Na6Cd7S10's forbidden gap is 2.62 eV. The valence and conduction bands of NaBr are separated by 7.5 eV. Na2In2GeSe6 is a semiconductor. Its forbidden gap is 2.47 eV. NaAu(IO3)4 is known to have a forbidden gap of 2.6 eV. NaSnAs has a 0.65 eV forbidden gap. NaBiMoWO8 is a wide-gap material whose forbidden gap is about 3.24 eV. The forbidden gap in Na6Si3S8O amounts to 3.57 eV. Na2GeSe3 ($E_g$ = 2.6 eV) is a semiconductor. For K2Na2Sn3S8, $E_g$ = 2.38 eV. Na4MgSi2Se6 has a forbidden gap of 2.85 eV.